PrB2Rh2C is a metallic conductor, and has no band gap. The valence and conduction bands of CuNi(CN)4 are separated by 2.7 eV. LuB2C2 is a metallic conductor, and has no band gap. YNi2B2C is a metal, with no band gap.